PbTb2Te4 is characterized by an energy gap of around 0.49 eV. With an energy gap of about 0.07 eV, ZrTe5 is a narrow-gap material. The valence and conduction bands of GaSe0.32Te0.68 are separated by 1.77 eV. The conduction band of Pu2TeO2 lies 0.65 eV above its valence band. TaTe4 is metallic, so its energy gap is 0 eV. How wide is the energy gap in CsZnDyTe3? It's 2.12 eV. CoGeTe possesses an energy gap of about 0.6 eV. Another example is Cd5Te4Se, with an energy gap of approximately 1.43 eV. Another example is Hg0.8Cd0.2Te, with an energy gap of around 0.17 eV. The energy gap of BiTeCl is around 0.7 eV.